By experiment, one obtains for TmPO4 (I41/amd, 295 K) a highest zone-centre phonon of 1061 cm⁻¹. By experiment, one obtains for Al2Si2H4O9 (P1, powder) a highest zone-centre phonon of 3684 cm⁻¹. By experiment, one obtains for LiOH (P4/nmm, powder) a highest zone-centre phonon of 3678 cm⁻¹. By experiment, one obtains for Rb2TeCl6 (Fm-3m, powder) a highest zone-centre phonon of 300 cm⁻¹. By experiment, one obtains for Ba3Ta2ZnO9 (P-3m1, polycrystal) a highest zone-centre phonon of 806 cm⁻¹. By experiment, one obtains for Ge (Fd-3m, film, diamond, 300 K) a highest zone-centre phonon of 302 cm⁻¹. Measurements on BaCd2P2 (P-3m1, powder) yield a highest zone-centre phonon of 262 cm⁻¹. Measurements on Fe2.82Ti0.18O4 (Fd-3m) yield a highest zone-centre phonon of 670 cm⁻¹. By experiment, one obtains for CdHgC4(SN)4 (I-4) a highest zone-centre phonon of 2120 cm⁻¹. Measurements on LaFeAsO (P4/nmm, powder) yield a highest zone-centre phonon of 438 cm⁻¹. By experiment, one obtains for BiVO4 (I41/amd) a highest zone-centre phonon of 858 cm⁻¹. By experiment, one obtains for In0.07Ga0.93N (F-43m, 300 K) a highest zone-centre phonon of 545 cm⁻¹. Measurements on Ge0.94Sn0.06 (Fd-3m, diamond-type random alloy) yield a highest zone-centre phonon of 295.4 cm⁻¹. By experiment, one obtains for Cs2NaScCl6 (Fm-3m) a highest zone-centre phonon of 294 cm⁻¹.